Laboratory data

GeS (Pnma, orthorhombic layered, black-phosphorus type, 300 K): dE/dP of E1 direct transition, linear fit | lab-measured | value -6.9 meV/kbar
WS2 (P63/mmc, 2H, 300 K): B transition, direct at K | lab-measured | value 4.1 meV/kbar
HfS2 (P-3m1, 295 K): Linear hydrostatic pressure coefficient of the optical absorption edge, which the authors attribute to the direct transition at Gamma and not to the fundamental indirect gap; negative means the edge falls with pressure | lab-measured | value -5.13 meV/kbar